| Crystal | E_g (eV) |
|---|---|
| K₂Ag₂SnSe₄ | 1.8 |
| SnZrSe₃ | 1.07 |